Mg0.27Zn0.73O
Energy gap: 3.92 eV

Cd0.9766Zn0.0234Te
Energy gap: 1.51 eV